Values from experiment

- Ti1.0755Al1.8957Ge0.0288 (I41/amd): unit cell (experimental) a = 3.975 Å, c = 24.317 Å
- C10H12Cl2CuN4O2 (P-1, 123 K): unit cell (experimental) 10.40 Å³ per atom